Laboratory data

TbO2 (Fm-3m) | measured | unit cell a = 5.22 Å, 11.9 Å³ per atom
YbRh1.61Co0.39Si2 (I4/mmm) | measured | unit cell a = 3.99 Å, c = 9.82 Å
Rb3CrO8 (I-42m, powder) | measured | unit cell c = 7.83 Å
KLaF4 (Fm-3m) | measured | unit cell a = 5.93 Å
C14H24FeKN8 (I4/m, 298 K) | measured | unit cell a = 8.84 Å, c = 12.15 Å, 9.9 Å³ per atom
Cs2PuCl6 (P-3m1) | measured | unit cell a = 7.45 Å, c = 6.04 Å, 32.3 Å³ per atom
H5C5Br2N (Pca21, 297 K) | measured | unit cell a = 14.27 Å, b = 4.6 Å, c = 10.75 Å, 13.6 Å³ per atom
Cu0.9Ni0.1Rh2S4 (Fd-3m, cubic spinel) | measured | unit cell a = 9.79 Å
Ca13Si10H12O34F10 (R-3) | measured | unit cell a = 9.38 Å, c = 36.57 Å, 11.7 Å³ per atom
CsAuI3 (I4/mmm, 297 K) | measured | unit cell a = 8.28 Å, c = 12.09 Å, 41.5 Å³ per atom
C2H8CdI2N4S2 (P21/c, 293 K) | measured | unit cell a = 10.48 Å, b = 7.64 Å, c = 15.13 Å
Sr2ErReO6 (P21/c, powder) | measured | unit cell b = 5.81 Å
C26H12Cl4FeS14 (P21/m, 296 K) | measured | unit cell 15.7 Å³ per atom
Sb4Br2O5 (P21/c, 293 K) | measured | unit cell 20.6 Å³ per atom
Sc2Se3O12 (P21/c) | measured | unit cell 15.0 Å³ per atom
MnPRh (P-62m) | measured | unit cell a = 6.22 Å, c = 3.58 Å